Values from experiment

## BaSnO3 (Pm-3m, powder): Pressure derivative of the bulk modulus, dB/dP, of cubic BaSnO3 at room temperature (positive: it stiffens on compression), from a third-order Birch-Murnaghan fit up to about 49 GPa with B0 = 176 GPa
Measured results
value: 5.4 GPa per GPa

## AlH3 (R-3c): Pressure derivative of the bulk modulus, dK/dP at zero pressure (positive: stiffens on compression), from an equation-of-state fit of volume against pressure with K0 = 42.3 GPa
Measured results
value: 3.5 GPa per GPa